The conduction band of C5H6IN3O2 lies approximately 2.53 eV above its valence band. YNi2B2C has no band gap: it is a metal. Take the band gap of Rb2HC3N3O3 to be 4.96 eV. PuB2C is a metal, with no band gap.